For Ti2Co, the bandgap is zero. Consider Ti0.995Cu0.005O2, which has a bandgap of 3.17 eV. TiOF2 is a semiconductor whose bandgap is 2.97 eV. For Sr2TiO3F2, $E_g$ = 3.36 eV. The bandgap of SnZr0.58Ti0.42Se3 is around 0.78 eV. Take the bandgap of Hf0.3Ti0.7Se2 to be about 0.1 eV.